Zirconium trisulphide (ZrS3) is characterized by a band gap of 2.1 eV. For Zr0.8Ti0.2S3, the band gap is 1.65 eV. The band gap in Ba2ZrTiO6 amounts to 3.3 eV. Consider Li0.02Mg0.99Zr0.99N2, which has a band gap of approximately 2.0 eV. Ni21Zr8 is a metal, with no band gap. With a band gap of approximately 2.81 eV, Ti0.95Zr0.05O2 is a semiconductor.